Table 4. Band gap of some solids
Material	E_g (eV)
P2Pd3S8	2.12
LaSO	2.56
OsS2	2.0
CsBiGeS4	2.28